CaNi2As2
Band gap: 0 eV

LaNiC2
Band gap: 0 eV

NiS2
Band gap: 0.27 eV

NiO
Band gap: 3.85 eV

LaNi5
Band gap: 0 eV

Yb2Ni12As7
Band gap: 0 eV